Cs₄GeP₄Se₁₂ has a band gap of 2.0 eV.

Going from RuGe to EuCdGeS₄, the band gap rises from 0.15 eV to 2.5 eV.

SrMnGe₂O₆ is a wide-gap material. Its band gap is around 3.39 eV.

It takes approximately 5.87 eV to lift an electron across the band gap of Gd₃Al₅O₁₂.

The band gap of GdV₂BiO₈ is around 2.6 eV.